Going from BiI0.3Br0.7 to lutetium iodide, the band gap rises from 0.2 eV to 4.2 eV.